The energy gap in Bi0.3Sb1.7Te3 amounts to 0.2 eV.

Consider BiGaTeO6, which has an energy gap of 3.49 eV.

Ga2Se0.3Te2.7 ($E_g$ = 1.15 eV) is a semiconductor.

Cd0.2945Hg0.7055Te has an energy gap of 0.22 eV.